For Tl₂Hg₃Se₄, $E_g$ = 1.57 eV. The forbidden gap of Tl₄SnSe₄ (1.5 eV) is narrower than that of Tl₂GeS₃ (2.3 eV). The accepted value for the forbidden gap of TlInSe₂ is about 1.21 eV.